For CuGa3S5, the band gap is 2.4 eV.

The valence and conduction bands of CuGa0.3Al0.7O2 are separated by 2.1 eV.

Ga0.2In1.8Se3 is a semiconductor with a band gap of around 1.98 eV.

It takes about 2.3 eV to lift an electron across the band gap of La3GaS5O.

The valence and conduction bands of Ga4SnSe7 are separated by around 2.55 eV.

The conduction band of BGSe lies about 2.64 eV above its valence band.